Ge2Sb2Te5 possesses a bandgap of about 0.5 eV. Pb0.94Sn0.06Se0.94Te0.06 is a narrow-gap material. Its bandgap is 0.16 eV. Cd0.2595Hg0.7405Te exhibits a bandgap of 0.16 eV. In2Cu0.9AgTe4 (E_g = 0.89 eV) is a semiconductor. What is the bandgap of Cd0.9Be0.1Te? It is about 1.72 eV. NdTe2 has a 0.48 eV bandgap.